Potassium dithioferrate is a narrow-gap material whose band gap is 0.35 eV.

Ba₂BiInS₅ exhibits a band gap of about 1.55 eV.

HfS0.4Se1.6 (Eg = 1.35 eV) is a semiconductor.

The valence and conduction bands of diarsenic trisulfide are separated by 2.5 eV.

Another example is nickel thiophosphate, with a band gap of 1.6 eV.

The band gap of TlS₂ is around 1.4 eV.

Another example is germanium disulfide, with a band gap of about 3.4 eV.

Another example is Na₂Ga₂SiS₆, with a band gap of around 3.93 eV.

The band gap is 3.26 eV in RbGaGeS₄, against 2.06 eV in Y₄GaSbS₉.